For YCuOSe, Eg = 2.58 eV. Another example is NaInS1.5Se0.5, with a band gap of approximately 2.89 eV. The band gap of LaBiSSeO is about 0.5 eV. Going from GeSe to SnS1.25Se0.75, the band gap rises from 1.16 eV to 1.71 eV. How wide is the band gap in Y4Ti(SeO)4? It's approximately 0.32 eV. TlGaSe2 is characterized by a band gap of approximately 1.93 eV. Na2GeSe3 has a band gap of 2.6 eV. YbSe is a semiconductor with a band gap of around 1.35 eV. What is the band gap of PbSeO4? It is 4.3 eV.